Sn₂SbS₂I₃
Gap: 1.5 eV

SnS1.74Se0.26
Gap: 1.92 eV

Li₂NiSn₃S₈
Gap: 1.35 eV

Ba₂SnS₅
Gap: 2.38 eV

ZrSnS₃
Gap: 1.16 eV

Li₂CdSnS₄
Gap: 3.26 eV

BaGa₂SnSe₆
Gap: 1.95 eV

ZrNi₂Sn
Gap: 0 eV

Tl₂Sn₂S₅
Gap: 1.17 eV

Ag₂SnSe₃
Gap: 0.81 eV